Eg(PrLuSe₃) = 1.56 eV. Consider Lu0.5Pr0.5VO4, which has a forbidden gap of around 3.21 eV. Lutetium monosilicide is metallic, so its forbidden gap is 0 eV. Take the forbidden gap of lutetium aluminum garnet to be approximately 7.0 eV. AgLu is a metal (Eg = 0 eV). Lu0.5Ho0.5VO4 is a wide-gap material whose forbidden gap is 3.68 eV.